Experimental results

Researchers measured CsS3 (P-1, 293 K) and found that its unit cell is a = 4.66 Å, b = 9.17 Å, c = 11.54 Å.

When YbNi5 (P6/mmm) is measured, the unit cell is a = 4.83 Å, c = 3.98 Å, 13.4 Å³ per atom.

Researchers measured Al2RhC4Cl7O4 (P-1) and found that its unit cell is 23.8 Å³ per atom.

When Co1.4Al1.6O4 (Fd-3m) is measured, the unit cell is a = 8.1 Å.

Researchers measured Pb4V2(Se2O7)3 (Fdd2, 296 K) and found that its unit cell is a = 12.21 Å, b = 25.03 Å.

When CuCdInSe3 (F-43m) is measured, the unit cell is a = 5.89 Å.

When Ba2Tb2Co4O11 (Pmmm) is measured, the unit cell is a = 3.87 Å, b = 7.51 Å, c = 7.81 Å, 12.0 Å³ per atom.

When NaY(WO4)2 (I41/a, 300 K) is measured, the unit cell is a = 5.21 Å.

When Ca2FeP3H4O13 (C2/c, 298 K) is measured, the unit cell is 10.6 Å³ per atom.

Researchers measured KAs4IO6 (P6/mmm) and found that its unit cell is a = 5.28 Å, c = 9.17 Å.

When BaBe2ZnB2(O3F)2 (P-3, 293 K) is measured, the unit cell is a = 4.6 Å, c = 7.7 Å.

When AgH8C4N8F (P-1) is measured, the unit cell is 10.1 Å³ per atom.

Researchers measured ZnP2O6 (C2/c) and found that its unit cell is 11.3 Å³ per atom.

When CuF2 (P21/c, powder, 295 K) is measured, the unit cell is a = 3.3 Å, b = 4.56 Å, c = 5.35 Å.

When K2VAgSe4 (Fddd) is measured, the unit cell is a = 5.97 Å, b = 13.3 Å, c = 23.1 Å, 28.7 Å³ per atom.

Researchers measured FeMnP0.75Si0.25 (P-62m, hexagonal Fe2P-type, 300 K) and found that its unit cell is a = 5.97 Å, c = 3.5 Å.

Researchers measured Gd12InNi6 (Im-3) and found that its unit cell is a = 9.74 Å.

When Sr3CaRu2O9 (P21/c) is measured, the unit cell is 13.1 Å³ per atom.

When NaC6Br4O2 (P21/c, 100 K) is measured, the unit cell is 17.8 Å³ per atom.

Researchers measured CoH15C4S2N2O8 (P-1, 120 K) and found that its unit cell is 9.7 Å³ per atom.

When NdAl1.11Si0.89 (I41/amd) is measured, the unit cell is a = 4.2 Å, c = 14.46 Å.

When C15H9F2NO2 (P21/c, 110 K) is measured, the unit cell is 10.0 Å³ per atom.

When FeB (Pnma, 300 K) is measured, the unit cell is a = 5.5 Å, b = 2.95 Å, c = 4.06 Å, 8.2 Å³ per atom.

Researchers measured Ti4Al2CN (P63/mmc) and found that its unit cell is a = 3.02 Å, c = 13.61 Å.